The valence and conduction bands of Cs₂BiAgCl₆ are separated by approximately 2.77 eV.

TlHgCl₃ and Cs₂UCl₆ have band gaps of 2.74 and 3.17 eV, respectively.

Take the band gap of CoCl₂ to be around 3.35 eV.